The band gap of CdGa4Sb4Te (0.8 eV) is narrower than that of CdTeO3 (3.9 eV).

MgZn3Te4 is a semiconductor. Its band gap is about 2.4 eV.

Ni3TeO6 exhibits a band gap of 2.6 eV.

Going from BiTeI to Pu2TeO2, the band gap rises from 0.38 eV to 0.65 eV.